Reported measurements

InSb (F-43m): Approximate share of ion-implanted Li atoms in InSb that sit on tetrahedral interstitial sites below 130 K, before they move to substitutional sites on warming | lab-measured | value 60 %
TiAl (P4/mmm, (110) face): Contraction of the first interlayer spacing relative to the bulk spacing (positive = compressed, approximate) at the clean 1x1 TiAl (110) surface of the two-atom P4/mmm cell, which is (010) of the four-atom CuAu I cell. The surface is chemically reconstructed, with an all-Al top layer over an all-Ti second layer, rather than the mixed bulk termination | lab-measured | value 7.1 %
Y (Im-3m, powder, 300 K): Volume change (the source's ΔV/V0) when yttrium goes from the distorted-fcc phase (hR24) to the Fddd phase (oF16) near 106 GPa at 300 K; negative means that Fddd is denser | lab-measured | value -1.8 %
GaAs (F-43m): Share of Br atoms on substitutional lattice sites (Ga and As sublattices not distinguished) in GaAs implanted with 3e13 Br per cm2 at 60 keV and then annealed, uncertainty 15 percentage points | lab-measured | value 80 %